## Cu0.9Zn0.1Cr2S4 (Fd-3m, 4.2 K)
Experimental results
saturation moment per atom: 0.5857 μB

## Ho(HO)3 (P63/m, along c)
Experimental results
saturation moment per atom: 1.086 μB

## RbEu(FeAs)4 (P4/mmm, 4.5 K)
Experimental results
saturation moment per atom: 0.67 μB

## EuAl1.32Ga2.68 (I4/mmm, 1.8 K)
Experimental results
saturation moment per atom: 1.4 μB

## CoV2O6 (P-1, powder, 2 K)
Experimental results
saturation moment per atom: 0.3222 μB

## Mn1.09Al0.91 (P4/mmm, 5 K)
Experimental results
saturation moment per atom: 1.013 μB

## LaCoAsO (P4/nmm, powder)
Experimental results
saturation moment per atom: 0.0975 μB

## EuFe1.5Ru0.5As2 (I4/mmm, 2 K)
Experimental results
saturation moment per atom: 1.38 μB

## NdBRh3 (Pm-3m, polycrystal, 2 K)
Experimental results
saturation moment per atom: 0.46 μB

## Zn0.1Fe2.9O4 (Fd-3m, nanostructure, 5 K)
Experimental results
saturation moment per atom: 0.6601 μB

## Cr2CdS4 (Fd-3m)
Experimental results
saturation moment per atom: 0.8571 μB

## TbMn4Cr2Sn6 (P6/mmm, 4.2 K)
Experimental results
saturation moment per atom: 0.06923 μB

## FePt (P4/mmm)
Experimental results
saturation moment per atom: 1.7 μB

## Fe5Co4Ni (Im-3m, 300 K)
Experimental results
saturation moment per atom: 2.126 μB

## Ni5Mn3InGa (Fm-3m, 6 K)
Experimental results
saturation moment per atom: 1.15 μB

## Ba2MnReO6 (Fm-3m)
Experimental results
saturation moment per atom: 0.391 μB

## TbCo2B2C (Immm, orthorhombically distorted borocarbide, 2 K)
Experimental results
saturation moment per atom: 1.267 μB

## Co2MnSi (Fm-3m, film, L2_1 full Heusler, 10 K)
Experimental results
saturation moment per atom: 1.238 μB

## GdRu2Zn20 (Fd-3m, cubic CeCr2Al20 type, 1.85 K)
Experimental results
saturation moment per atom: 0.3152 μB

## YTiO3 (Pnma, orthorhombic GdFeO3-type perovskite)
Experimental results
saturation moment per atom: 0.16 μB

## Ba3MnNb2O9 (P-3m1, polycrystal, 1.5 K)
Experimental results
saturation moment per atom: 0.3267 μB

## Nd0.75Ba0.25MnO3 (Pnma, orthorhombic distorted perovskite (pseudocubic))
Experimental results
saturation moment per atom: 0.6 μB

## TbMgNi2Co2 (F-43m, 10 K)
Experimental results
saturation moment per atom: 1.023 μB

## Mn3Co20B6 (Fm-3m, 6 K)
Experimental results
saturation moment per atom: 0.6931 μB